CsGaSe3 has a 2.17 eV band gap.

LaMo6Se8 is metallic, so its band gap is 0 eV.